NpIr2 is metallic, so its band gap is 0 eV.

NpSn3 has no band gap: it is a metal.

NiHf2 is a metal, with no band gap.

Another example is nickel chloride, with a band gap of 4.7 eV.

For dinickel phosphide (Ni2P), the band gap is zero.

The valence and conduction bands of zirconium nickel stannide (ZrNiSn) are separated by 0.46 eV.